The band gap is 1.2 eV for RbHfCuSe3, 1.3 eV for Cu2ZnSn0.8Si0.2Se4, 2.1 eV for Cu2ZnGeS4 (orthorhombic), 2.04 eV for K2TiCu2S4, 1.38 eV for copper cobaltite, 3.17 eV for Sr2ScO3CuS, 0 eV for copper thiochromite, 1.86 eV for Cu1.96Zn0.99Ge0.28Si0.74Se4, 4.39 eV for copper(I) tetrabromoaluminate (CuAlBr4) and 2.0 eV for copper(II) orthovanadate (Cu3V2O8).